| Crystal | E_g (eV) |
|---|---|
| Pd3Te | 0 |
| Bi1.5Sb0.5Te1.7Se1.3 | 0.24 |
| Hg3Te2Br2 | 2.7 |
| Ga2SeTe2 | 1.27 |
| Rb2TeI6 | 1.43 |
| MnCdTe2 | 2.1 |